The conduction band of SrTiO3 lies 3.2 eV above its valence band. It takes 3.7 eV to lift an electron across the bandgap of MgTiO3. TiSi2 has no bandgap: it is a metal. TiAl3 is a metallic conductor, and has no bandgap. The bandgap of ThAl3 is 0 eV, as it is metallic. C2CoTh has a bandgap of 0 eV. It is a metal.